Measured properties

According to lab measurements, PbC2Br4N4 (P-1, 100 K) has a unit cell of 28.90 Å³ per atom.
In the laboratory, SnPSe3 (P21/c) shows a unit cell of 25.25 Å³ per atom.
According to lab measurements, CuH8C6SN2O4 (Pbcn, 293 K) has a unit cell of a = 7.085 Å, b = 7.205 Å, c = 16.431 Å, 9.53 Å³ per atom.
In the laboratory, Cr1.18Ru0.82Cl6 (C2/m, 295 K) shows a unit cell of a = 5.972 Å, b = 10.328 Å, c = 6.096 Å.